How wide is the bandgap in SmSF? It's about 2.53 eV.

Eg(NbO2F) = 3.2 eV.